Laboratory data

formula & method & value [1e-6 1/bar] \\
\hline
Sn (I41/amd, film, 1 K): Relative shift with hydrostatic pressure, d ln(ω)/dP, of the singularity at 7.6 meV in the phonon spectrum of β-Sn, between 0 and about 10 kbar at 1 K (positive means stiffening on compression; uncertainty about 40%) & experiment & 6.5 \\